Bandgap
- MgZn3Te4: 2.4 eV
- PdTe: 0 eV
- Cu2ZnSiTe4: 1.47 eV
- Pd1.5Te2: 0 eV
- Mo0.91W0.09Te2: 0.98 eV
- IrTe2: 0 eV
- Pd3Te: 0 eV
- Na2Te3Mo3O16: 2.95 eV
- CuGaSe0.75Te1.25: 1.44 eV
- GaTe0.65Se0.35: 1.8 eV